| Crystal | Band gap (eV) |
|---|---|
| BaZr0.9999Bi0.0001O3 | 4.9 |
| BaZr0.8Sn0.2O3 | 4.5 |
| Ni21Zr8 | 0 |
| Zr5Sb3 | 0 |